The energy gap of Sr3.00N0.92O0.060Sb1.00 is 1.15 eV.

The energy gap of HoNi0.92Sb is approximately 0.15 eV.